Energy gap
- Ti0.993V0.007O2: 3.18 eV
- TbV₂BiO₈: 2.62 eV
- ErV₂BiO₈: 2.63 eV
- chromium vanadate: 2.6 eV
- Lu0.5Tb0.5VO4: 3.0 eV
- YVSe₂O₈: 2.7 eV
- K₂V₃O₈: 0.5 eV
- vanadium disilicide (VSi₂): 0 eV
- V₅Al₈: 0 eV
- PbTa₂V₂O₁₁: 2.24 eV